Measurements on NaH4ClO2 (P21/c) yield a unit cell of 11.85 Å³ per atom.